Experimental results

- SrFeO3 (Pm-3m): Approximate upper limit of the fraction x of Fe replaced by Al for which SrFe1-xAlxO3-δ forms a cubic perovskite solid solution with Al and Fe randomly distributed (cubic from x = 0 to 0.35): value (experimental) 0.35 Al fraction of the Fe sites